Measured properties

- CsF (Fm-3m): Solid solubility of KF in rock-salt CsF: the greatest mole percent of Cs replaced by K, as reported from thermal analysis of the CsF-KF system (eutectic at 625 °C); approximate, given as 'up to' this amount: value (lab-measured) 15 mol% KF